Values from experiment

## MgCO3 (R-3c): Shift of the Raman-active carbonate symmetric stretch (nu1, A1g) of magnesite between ambient pressure and a pressure of 5.58 GPa, not biaxial strain; positive means the frequency rises on compression
Experimental results
value: 18 cm-1

## ZrN (Fm-3m): Frequency of the lower (transverse) acoustic peak in the density-of-states-like Raman spectrum of ZrN compressed to 32 GPa, up from 179 cm-1 at 0.2 GPa (no pressure medium)
Experimental results
value: 201 cm-1

## CaSe (Fm-3m): Photon energy of the D excitation band of Bi3+ dopants in CaSe, assigned to charge transfer from the Bi 6s2 ground level up to the host's conduction band; Bi amount not stated
Experimental results
value: 29035 cm-1

## HfN (Fm-3m): Raman peak of the optical (nitrogen) phonon band, which follows the phonon density of states, under 32 GPa of compression without a pressure medium; up from 521 cm-1 at zero pressure
Experimental results
value: 576 cm-1

## Ge3(BiO3)4 (I-43d): Axial zero-field splitting parameter B20 (D = 3 B20) of the spin-3/2 ground state of dilute Cr3+ on the trigonal Bi site of Bi4Ge3O12, with its axis along <111>; quoted as a positive number, with no discussion of its sign
Experimental results
value: 0.322 cm-1

## SiO2 (P3221): Approximate frequency of the lower of two Si-O-Ge antisymmetric stretching infrared bands that appear when Ge replaces Si in alpha-quartz; it does not shift with Ge fraction over the crystals studied (x below 0.14)
Experimental results
value: 930 cm-1

## InAs (P63mc, nanostructure, in the basal plane): Frequency of the local vibrational mode of an isolated Si atom on an In site in wurtzite InAs, for vibration perpendicular to the c axis (the mode's absolute wavenumber, not a shift)
Experimental results
value: 360 cm-1

## CeO2 (Fm-3m, powder, 723 K): Centre of the broad Ce-H infrared band that appears when hydrogen enters ceria, assigned to hydride (H-) on oxygen sites in the bulk; measured in H2 at 723 K, absent with D2; amount of H not given
Experimental results
value: 950 cm-1

## La4Ti3O12 (R-3, powder, 20 K): Energy of the O2- to Mn4+ charge-transfer band peak (an electron lifted from the oxygen valence band to Mn), tentatively assigned to Mn on the nearly regular, centrosymmetric Ti(1) site of La4Ti3O12, with 0.067% of Ti replaced by Mn, at 20 K
Experimental results
value: 27581 cm-1

## Te (P3121): Photon energy that excites a hole from the shallow acceptor level just above the valence band top of tellurium, at zero magnetic field and liquid-helium temperature; the peak is weak in undoped crystals and much stronger with dilute Bi (or Sb) doping
Experimental results
value: 11 cm-1

## Al2O3 (R-3c, film): Frequency of the upper infrared-active A2u transverse optical phonon (polarized along c) with 82% of Al replaced by Ga (down from 582.41 cm-1 in pure sapphire)
Experimental results
value: 552 cm-1

## SiC (P63mc, 4-layer polytype, 295 K): Wavenumber of the zone-centre TO Raman mode of 4H-SiC under 50 GPa of quasi-hydrostatic compression at room temperature, raised from 776 cm-1 at ambient pressure
Experimental results
value: 912.9 cm-1

## InAs (F-43m, film, 80 K): Frequency of the local vibrational mode of 14N substituting for As in InAs, in a layer with 2.2% N on the As sites, at 80 K
Experimental results
value: 443 cm-1

## Cs2SiF6 (Fm-3m, powder, 300 K): Frequency of the F2g Raman line (SiF6 bending) with all Cs replaced by K, i.e. in the cubic end member K2SiF6; up from 407 cm-1 in pure Cs2SiF6. End members only, no mixed crystal was measured
Experimental results
value: 410 cm-1

## WS2 (P63/mmc, nanostructure, 19 layers): Frequency of the out-of-plane A1g Raman mode in 2H WS1.76Te0.24 (12% of S replaced by Te), lowered from 422.7 cm-1 in pure WS2 flakes prepared in the same way
Experimental results
value: 411.5 cm-1

## GeTe (R3m, 300 K): Full width at half maximum reached by the Raman E mode of rhombohedral GeTe at 300 K when compressed in neon up to its transition near 4 GPa; it increases from 21 cm-1 at ambient pressure
Experimental results
value: 34 cm-1

## ZnCu2GeSe4 (I-42m, film): Raman frequency of the sulfide-like mode (the highest line reported) in Cu2ZnGeSe4 with 27% of the Se replaced by S
Experimental results
value: 357 cm-1

## Al2O3 (R-3c, film): Frequency of the highest infrared-active Eu transverse optical phonon with all Al replaced by Ga, in corundum Ga2O3 (down from 633.6 cm-1 in pure sapphire)
Experimental results
value: 568.5 cm-1

## BiIrSe (P213, 295 K): Highest first-order Raman line with all Se replaced by S (x = 1, isostructural IrBiS), at room temperature: an S-dominated polar T mode, seen in backscattering from a (100) facet, so it may include an LO shift. An absolute wavenumber, not a shift from IrBiSe
Experimental results
value: 328.8 cm-1

## CaF2 (Fm-3m): Height of the first excited spin-orbit level (triplet Γ4) above the singlet ground state (Γ1) of an Fe2+ impurity in the cubic crystal field of CaF2, ±2 cm-1, from low-temperature Mössbauer spectra. It is a splitting within the ion's 3d6 ground orbital doublet, not a change of the band gap; the amount of Fe isn't stated in the abstract
Experimental results
value: 16 cm-1

## TiO2 (I41/amd, film): frequency of the upper Eu transverse optical mode under in-plane tensile strains of 0.50% along a and 0.40% along b (435 cm-1 in an unstrained single crystal)
Experimental results
value: 434.1 cm-1

## AgGaTe2 (I-42d): Raman frequency of the higher of two modes assigned as A1 (Te and Ga-Te vibrations of the GaTe4 tetrahedra) in Li0.5Ag0.5GaTe2, that is AgGaTe2 with half of its Ag replaced by Li; the frequency itself, not a shift
Experimental results
value: 135.44 cm-1

## InAs (F-43m, film, 80 K): Frequency of the local vibrational mode of substitutional 14N on the As site in InAs1-xNx with x = 2.2%, at 80 K
Experimental results
value: 443 cm-1